The band gap of lithium yttrium fluoride (LiYF4) is 10.3 eV. It takes around 3.52 eV to lift an electron across the band gap of lithium hexatitanate (Li2Ti6O13).